Reported measurements

compound	unit cell (experimental)
Na2AgSb (Cmcm)	a = 9.29 Å
MoHC2O3Cl6 (P-1, 100 K)	19.58 Å³ per atom
H14C3SeN2O4 (P2/c, 120 K)	8.61 Å³ per atom
ThMn2Si2 (I4/mmm)	a = 4.021 Å, c = 10.493 Å, 16.97 Å³ per atom
CsNdNb2O7 (Pmc21)	a = 11.169 Å, b = 5.447 Å, c = 5.472 Å, 15.13 Å³ per atom
C10H7NO4 (P-1, 296 K)	9.84 Å³ per atom
HoPO4 (I41/amd)	a = 6.877 Å, c = 6.018 Å, 11.86 Å³ per atom
Ti0.94Nb0.154Al0.906 (P4/mmm)	c = 4.061 Å
CeAl5Pt3 (Pnma, 291 K)	a = 20.651 Å, b = 4.138 Å, c = 7.284 Å, 17.29 Å³ per atom
SrCo1.5Ni0.5As2 (I4/mmm)	a = 4.002 Å, c = 11.437 Å
Mo2SbS2 (P21/m, powder)	a = 6.509 Å, b = 3.182 Å, c = 9.355 Å
GdZn5 (P6/mmm)	a = 5.383 Å, c = 4.215 Å, 17.63 Å³ per atom